Table 4. Band gap of some solids
Material	Eg (eV)
Rb2Sn2S8	2.16
RbTiPO5	3.35
Rb2Ag2GeSe4	1.83
Rb7Sb3Cl16	3.27
Rb4Pb(PSe4)2	2.22
Rb3Sb	1.0